Cs₂SnCl₆
Band gap: 3.9 eV

Cs₂BiAgBr₆
Band gap: 2.19 eV

CsCe₂CuSe₄
Band gap: 1.55 eV

CsCl
Band gap: 8.3 eV

CsB₃O₅
Band gap: 7.42 eV

Cs₂PtBr₆
Band gap: 1.88 eV

CsNbWO₆
Band gap: 3.5 eV

Cs3Sb0.26Bi1.74Cl9
Band gap: 2.95 eV

Cs₂TeBr₆
Band gap: 2.2 eV

Cs3Bi0.4Sb1.6Br9
Band gap: 2.47 eV